Band gap
- AgBr0.75I0.25: 2.45 eV
- Bi4O5I2: 2.18 eV
- Zn3In2S6: 2.81 eV
- thallium indium disulfide (TlInS2): 2.2 eV